BiMn2O5 has a 1.2 eV bandgap. It takes 6.0 eV to lift an electron across the bandgap of lithium metagermanate. Eg(KBiFe2O5) = 1.6 eV. Zinc tin trioxide (ZnSnO3) is a wide-gap material with a bandgap of approximately 3.5 eV. The accepted value for the bandgap of neodymium stannate (Nd2Sn2O7) is 3.5 eV. Ba8Al2IrO14 is a semiconductor with a bandgap of 0.7 eV.